As measured, Ca4NdB3O10 (Cm, along c) is found to have a static permittivity of 10.2.
PbTe (Fm-3m, 1.6 K) was studied experimentally, and its static permittivity equals 1410.
CuBr (F-43m, 80 K) was studied experimentally, and its static permittivity equals 6.2.
MnCO3 (R-3c, powder) was studied experimentally, and its static permittivity equals 8.26.
As measured, Ga2O3 (C2/m, along c, by terahertz ellipsometry, on a single crystal) is found to have a static permittivity of 12.4.
CaO (Fm-3m) was studied experimentally, and its static permittivity equals 11.96.
As measured, SnS2 (P-3m1, in the basal plane) is found to have a static permittivity of 17.8.
As measured, Ge3Pb5O11 (P3, along c, 298 K) is found to have a static permittivity of 40.
BN (P63/mmc, hexagonal, layered, along c) was studied experimentally, and its static permittivity equals 3.44.
Eu(CdAs)2 (P-3m1, in the basal plane, 10 K) was studied experimentally, and its static permittivity equals 18.
LiTaO3 (R3c, in the basal plane, 296 K) was studied experimentally, and its static permittivity equals 41.7.
As measured, Mg0.25Zn0.75Al2O4 (Fd-3m) is found to have a static permittivity of 8.4.
As measured, BaBi4Ti4O15 (Cmc21, ceramic, orthorhombic four-layer Aurivillius, A21am, 300 K) is found to have a static permittivity of 160.
As measured, RbTaO3 (Pm-3m, 300 K) is found to have a static permittivity of 1500.
Li4GeO4 (Cmcm, powder) was studied experimentally, and its static permittivity equals 6.99.
As measured, LuFe2O4 (R-3m, ceramic, rhombohedral layered LuFe2O4) is found to have a static permittivity of 20.
As measured, Mg3V2O8 (Cmce, polycrystal) is found to have a static permittivity of 9.59.
BiSbO4 (C2/c, powder) was studied experimentally, and its static permittivity equals 19.3.
As measured, PbGeTeO6 (P312, ceramic, trigonal layered, ordered Ge/Te octahedra, along c, 300 K) is found to have a static permittivity of 21.
Ba3Nb2NiO9 (P-3m1, polycrystal) was studied experimentally, and its static permittivity equals 31.2.
BaZrO3 (Pm-3m, ceramic, cubic perovskite, 300 K) was studied experimentally, and its static permittivity equals 36.
Ca2NbAlO6 (P21/c) was studied experimentally, and its static permittivity equals 30.
As measured, GaSe (P-6m2, in the basal plane) is found to have a static permittivity of 9.8.
KBrO3 (R3m, 295 K) was studied experimentally, and its static permittivity equals 7.3.
Ca2MgSi2O7 (P-421m, along c) was studied experimentally, and its static permittivity equals 7.97.
As measured, HoVO4 (I41/amd, polycrystal) is found to have a static permittivity of 13.3.
As measured, Ca2ZnSi2O7 (P-421m, along c) is found to have a static permittivity of 8.21.
As measured, Na2WO4 (Fd-3m, powder) is found to have a static permittivity of 5.6.
As measured, Sc0.20Al0.80N (P63mc, film, wurtzite, along c, 300 K) is found to have a static permittivity of 15.1.
As measured, MnO (Fm-3m, at room temperature) is found to have a static permittivity of 18.
BiMnO3 (C2/c, ceramic, monoclinic perovskite) was studied experimentally, and its static permittivity equals 30.
As measured, BaTi2O5 (C2, along a) is found to have a static permittivity of 140.